Forbidden gap
- Ba2Sb2O2S3: 2.78 eV
- caesium antimony chloride: 3.0 eV
- Pb5Sb8S17: 1.5 eV
- antimony sulfobromide: 2.22 eV
- Ba3SnSb2Se8: 0.97 eV
- K3Sb (α): 1.1 eV